Values from experiment

Bi0.3Y0.7VO4 (I41/amd) | measured | unit cell a = 7.163 Å, c = 6.336 Å
EuLa2S4 (I-43d) | measured | unit cell a = 8.761 Å
GdSn3 (Pm-3m) | measured | unit cell a = 4.678 Å
Ca2B5H2ClO10 (Cc) | measured | unit cell 10.22 Å³ per atom